NaSn2As2 is a metal, with no band gap.

What is the band gap of Ca2SnO4? It is 5.05 eV.

Consider SnI2, which has a band gap of approximately 2.4 eV.

Cu2ZnSn0.5Ge0.5S4 is a semiconductor with a band gap of approximately 1.94 eV.